Laboratory data

formula & method & unit cell \\
\hline
Na2Ca(CO3)2 (Pca21, orthorhombic P21ca, c, setting) & experiment & c = 12.25 Å \\